Table 1. Bandgap of some solids
Material	$E_g$ (eV)
RbCuZrSe₃	0.95
CuV₂S₄	0
LiCu₃TiSe₄	1.86
Rb₂CuCl₂Br₂	1.88
PrCu₂Si₂	0
Cu₂BaGeS₄	2.49